The bandgap is 4.3 eV for Ca₂Nb₂O₇, 3.1 eV for CsVO₃, 4.9 eV for BaZr0.999Bi0.001O3, 4.13 eV for HgSO₄, 4.1 eV for Tm(IO₃)₃ and 3.5 eV for LiTa₃(Bi₂O₇)₂.